Some typical values of the band gap are 2.4 eV for stannous iodide (SnI2), 0 eV for La2IOs2, 3.8 eV for Cs3Cu2I5, 5.58 eV for BaBrI, 6.1 eV for lithium iodide and 3.4 eV for silver iodate.